Laboratory data

## CuBiS2 (Pnma, 298 K)
Experimental results
standard entropy: 160 J/(mol K)

## MnTiO3 (R-3, 298.15 K)
Experimental results
standard entropy: 104.9 J/(mol K)